Measured properties

compound, source, value [eV/GPa]
"GaN (P63mc): Linear coefficient a of the absorption edge of wurtzite GaN under hydrostatic pressure, in the fit E(p) = E(0) + a p + b p^2 up to 5.5 GPa at room temperature (positive: the gap widens under compression)", measured, 0.047